Task: give the experimental result for Na2PtO2 (Immm).
Answer: unit cell a = 3.119 Å, b = 4.585 Å, c = 9.588 Å, 13.71 Å³ per atom

Task: give the experimental result for AgInO2 (R-3m, 3-layer polytype, powder).
Answer: unit cell a = 3.276 Å, c = 18.875 Å

Q: What unit cell has been measured for K0.4Rb1.6PdC2 (P-3m1, 295 K)?
A: a = 5.319 Å, c = 5.29 Å.

Q: What unit cell has been measured for BaSb2S4 (P21/c)?
A: 26.58 Å³ per atom.

Q: What unit cell has been measured for KSnAs (P63mc)?
A: a = 4.103 Å, c = 12.845 Å, 31.21 Å³ per atom.

Q: What unit cell has been measured for Na4Ce2C5O15 (P21)?
A: 11.67 Å³ per atom.

Task: give the experimental result for FePS3 (C2/m, monoclinic C2/m layered).
Answer: unit cell a = 5.947 Å, b = 10.3 Å, c = 6.722 Å

Q: What unit cell has been measured for Ta2C0.92 (P-3m1)?
A: a = 3.1 Å, c = 4.931 Å.

Task: give the experimental result for CaAl3Pd2 (P6/mmm, 293 K).
Answer: unit cell a = 9.363 Å, c = 4.24 Å, 17.88 Å³ per atom

Task: give the experimental result for C8H6S (P21, 300 K).
Answer: unit cell 10.77 Å³ per atom

Task: give the experimental result for Ni3B7ClO13 (Pca21).
Answer: unit cell a = 8.511 Å, b = 8.498 Å, c = 12.032 Å, 9.07 Å³ per atom

Task: give the experimental result for KC4O6N5H2 (P21/c, 110 K).
Answer: unit cell 11.54 Å³ per atom

Task: give the experimental result for Er2RhSi3 (P-62c).
Answer: unit cell a = 8.036 Å, c = 7.712 Å

Q: What unit cell has been measured for ThNi2P2 (Pnma, powder)?
A: a = 8.197 Å, b = 3.943 Å, c = 9.815 Å.

Q: What unit cell has been measured for BaYAgSe3 (Cmcm, 115 K)?
A: c = 10.636 Å.

Q: What unit cell has been measured for Li2B4O7 (I41cd)?
A: a = 9.479 Å, c = 10.29 Å, 8.89 Å³ per atom.

Task: give the experimental result for Li2TiSiO5 (P4/nmm, powder).
Answer: unit cell a = 6.438 Å, c = 4.4 Å

Q: What unit cell has been measured for Rb2MnTe2 (Ibam)?
A: a = 7.667 Å, b = 14.571 Å, c = 6.996 Å, 39.08 Å³ per atom.

Task: give the experimental result for C8H20I4N2O2Pb (C2/c, 100 K).
Answer: unit cell 12.74 Å³ per atom

Task: give the experimental result for CaAlSiHO5 (P212121).
Answer: unit cell a = 5.683 Å, b = 7.055 Å, c = 8.542 Å, 9.51 Å³ per atom

Q: What unit cell has been measured for Tb2Co3Si5 (C2/c)?
A: 14.81 Å³ per atom.

Task: give the experimental result for ZnH14C4S2N6Cl2 (P212121, 293 K).
Answer: unit cell a = 9.402 Å, b = 10.121 Å, c = 13.71 Å, 11.25 Å³ per atom

Task: give the experimental result for Ba3Mg3(BO3)3F3 (Pna21, orthorhombic Pna21 polymorph).
Answer: unit cell a = 8.074 Å, b = 15.307 Å, c = 8.822 Å

Q: What unit cell has been measured for AgC2O2N4H (P21/c, 296 K)?
A: 11.75 Å³ per atom.

Task: give the experimental result for Cs3Sb2I9 (P-3m1).
Answer: unit cell a = 8.46 Å, c = 10.398 Å, 46.04 Å³ per atom

Q: What unit cell has been measured for YNiGe3 (Cmmm, powder, SmNiGe3-type orthorhombic)?
A: a = 4.06 Å, b = 21.529 Å, c = 4.063 Å.

Task: give the experimental result for Na2.8Y0.9Nb0.1Cl6 (P21/c).
Answer: unit cell b = 7.248 Å

Task: give the experimental result for Cu (Fm-3m, 293 K).
Answer: unit cell a = 3.613 Å, 11.79 Å³ per atom

Task: give the experimental result for YB4 (P4/mbm).
Answer: unit cell a = 7.11 Å, c = 4.02 Å, 10.16 Å³ per atom

Task: give the experimental result for LiFePO4 (Pnma, powder).
Answer: unit cell a = 10.336 Å, b = 6.007 Å, c = 4.695 Å

Q: What unit cell has been measured for Lu0.98Bi0.02VO4 (I41/amd)?
A: a = 7.026 Å, c = 6.235 Å.

Task: give the experimental result for HoHSO5 (P21/c, 100 K).
Answer: unit cell 10.91 Å³ per atom